LaCo2B2 (I4/mmm, down to 2 K, by magnetic susceptibility, on a polycrystal) by measurement -> magnetic order none